Co₂CrAl is a metal ($E_g$ = 0 eV).

With a bandgap of 3.16 eV, cobalt orthogermanate (Co₂GeO₄) is a wide-gap material.

Cobalt sulfoantimonide (CoSbS)'s bandgap is 0.69 eV.

Pb₂TiOF(SeO₃)₂Cl is characterized by a bandgap of 3.34 eV.

The bandgap of Nb₃Se₅Cl₇ (1.49 eV) is narrower than that of CsTl0.84Cl3 (2.5 eV).

The conduction band of Cs3Sb1.7Bi0.3Cl9 lies 2.85 eV above its valence band.

CsSnBr0.99Cl2.01 is a semiconductor. Its bandgap is 2.42 eV.

Going from Hg₃AsS₄Cl to Ag₅P(S₂Cl)₂, the bandgap rises from 2.41 eV to 2.71 eV.